LaZn₁₁ is a metallic conductor, and has no band gap. What is the band gap of LaLuO₃? It is 5.6 eV. For LaSi₁₀, the band gap is zero. LaNi₄Cu has no band gap: it is a metal.